Some typical values of the bandgap are 0 eV for AuGa, 0 eV for CeAuAl3, 0 eV for Zr3Au, 0 eV for LuAu, 0 eV for EuAuIn and 2.0 eV for BP.